It takes approximately 2.57 eV to lift an electron across the bandgap of Ba2AlSbS5. Ba2InSbSe5 (Eg = 1.92 eV) is a semiconductor. With a bandgap of 0.45 eV, CdSb is a narrow-gap material. Ga0.2In0.8Sb is a narrow-gap material whose bandgap is 0.23 eV.